LaCuGa3 is metallic, so its band gap is 0 eV.

Neodymium gallium oxide is known to have a band gap of 3.8 eV.

What is the band gap of Ir2Ga9? It has none, as it is a metal.

In0.7Ga0.3As possesses a band gap of 0.58 eV.